Laboratory data

## SbNCl8O (P21/c)
Lab-measured results
unit cell: 27.21 Å³ per atom

## MnH4SN2O4 (Pccn, 293 K)
Lab-measured results
unit cell: a = 6.412 Å, b = 7.88 Å, c = 9.075 Å, 9.55 Å³ per atom

## H4C6N3Cl (P21/c, 296 K)
Lab-measured results
unit cell: 11.92 Å³ per atom

## CuH10SO9 (P-1)
Lab-measured results
unit cell: 8.72 Å³ per atom

## C5H6O4N2 (C2/c)
Lab-measured results
unit cell: 9.96 Å³ per atom

## PrB3O6 (C2/c)
Lab-measured results
unit cell: 10.23 Å³ per atom

## K6MnSe4 (P63mc)
Lab-measured results
unit cell: a = 10.263 Å, c = 7.885 Å, 32.69 Å³ per atom

## GdH2ClO2 (P21/m, 293 K)
Lab-measured results
unit cell: 12.16 Å³ per atom

## Rh0.24Ir0.76Te1.80 (P-3m1, 300 K)
Lab-measured results
unit cell: a = 3.96 Å, c = 5.355 Å

## MnSi6Pb8O21 (R-3c)
Lab-measured results
unit cell: a = 9.821 Å, c = 38.38 Å, 14.84 Å³ per atom

## Dy2NiAl4Ge2 (I4/mmm, polycrystal)
Lab-measured results
unit cell: c = 19.305 Å

## AgH11C4S3O3 (P21/c, 200 K)
Lab-measured results
unit cell: 11.13 Å³ per atom

## ErSi3Ni (Cmmm, 295 K)
Lab-measured results
unit cell: a = 3.915 Å, b = 20.948 Å, c = 3.931 Å, 16.12 Å³ per atom

## Yb3Ag2 (P4/mbm)
Lab-measured results
unit cell: a = 8.219 Å, c = 4.218 Å, 28.49 Å³ per atom

## H8SN2O6 (P21/c, 293 K)
Lab-measured results
unit cell: 8.50 Å³ per atom

## MgCu2 (Fd-3m)
Lab-measured results
unit cell: a = 6.99 Å, 14.23 Å³ per atom

## LaB2C2 (P42/mmc)
Lab-measured results
unit cell: a = 3.822 Å, c = 7.924 Å, 11.57 Å³ per atom

## Pd (Fm-3m)
Lab-measured results
unit cell: a = 3.9 Å

## LiCa4(BN2)3 (Im-3m)
Lab-measured results
unit cell: a = 7.115 Å

## PrPO4 (P21/c)
Lab-measured results
unit cell: b = 6.981 Å

## H4C5NClO2 (P21/c, 298 K)
Lab-measured results
unit cell: 11.56 Å³ per atom

## C6H8O11N10 (P-1, 296 K)
Lab-measured results
unit cell: 10.20 Å³ per atom

## KV4O8 (I4/m)
Lab-measured results
unit cell: a = 9.963 Å, c = 2.916 Å, 11.13 Å³ per atom

## MnTiO3 (R-3, powder, ilmenite, hexagonal setting, 300 K)
Lab-measured results
unit cell: a = 5.138 Å, c = 14.282 Å

## LaSrCrO4 (I4/mmm, tetragonal K2NiF4-type layered perovskite, 4 K)
Lab-measured results
unit cell: a = 3.853 Å, c = 12.475 Å

## HoTiSi (P4/nmm, powder)
Lab-measured results
unit cell: c = 7.513 Å

## K2Cr2O7 (C2/c, 293 K)
Lab-measured results
unit cell: 16.30 Å³ per atom

## S (R-3)
Lab-measured results
unit cell: a = 10.818 Å, c = 4.28 Å

## H2C2O (P21/c, 125 K)
Lab-measured results
unit cell: 9.81 Å³ per atom

## NaC (Immm, powder)
Lab-measured results
unit cell: b = 5.386 Å

## H12C5NClO (P21/c, 103 K)
Lab-measured results
unit cell: 8.37 Å³ per atom

## Ca0.8Eu0.2ZrO3 (Pnma, 300 K)
Lab-measured results
unit cell: a = 5.777 Å, b = 8.071 Å, c = 5.642 Å